composition	unit cell (measured)
WB3 (P63/mmc, powder, hexagonal, 300 K)	a = 5.199 Å, c = 6.347 Å